Experimental results

formula, source, value [mol% AlN]
"ScN (Fm-3m, film): Approximate highest AlN content at which metastable Sc1-xAlxN films sputtered at 600 degC stay single-phase rocksalt; above it they separate into rocksalt and wurtzite domains (a growth limit, not an equilibrium solubility)", experimental, 60